Laboratory data

- HgS (P3221, at 298 K): formation enthalpy (measured) -58 kJ/mol
- KO3 (I4/mcm, powder): formation enthalpy (measured) -259.8 kJ/mol